Laboratory data

compound & method & optical gap [eV] \\
\hline
Zn3N2 (Ia-3, film, cubic anti-bixbyite, optical transmittance and reflectance) & experiment & 1.4 \\